Going from Ga0.90In0.10Se to In0.4Ga1.6HgSe4, the band gap rises from 1.92 eV to 1.99 eV.

For Ga0.75In0.25Sb, the band gap is about 0.5 eV.

The band gap of UCoGa5 is 0 eV, as it is metallic.